Measured properties

formula	unit cell (experimental)
KErS2 (R-3m, 296 K)	a = 3.994 Å, c = 21.866 Å, 25.17 Å³ per atom